| Compound | Energy gap (eV) |
|---|---|
| CsZnDyTe3 | 2.12 |
| SnSe0.9Te0.1 | 0.76 |
| CuIn5Te8 | 0.94 |
| palladium monotelluride | 0 |